Band gap
- Cu6Si6O18: 3.52 eV
- CuIn3Se5: 1.21 eV
- GaCuO2 (Pna21): 1.47 eV
- CuLaPbS3: 1.5 eV
- CuAlSe2: 2.67 eV
- Cu2HgSnS4: 0.9 eV